{"formula": "CdP2 (P43212, 300 K)", "source": "experimental", "heat capacity [J/(mol K)]": 68.19}